Values from experiment

- Cu4Ge4Nd3 (Immm, with one of its two Nd sites not ordered, by neutron diffraction, on a powder): magnetic order (measured) antiferromagnetic